Eg(InPS4) = 3.44 eV. Eg(GaP0.8As0.2) = 2.2 eV. Tin hexaselenohypodiphosphate (Sn2P2Se6) is known to have a bandgap of 1.73 eV. What is the bandgap of InAs0.81P0.19? It is around 0.56 eV.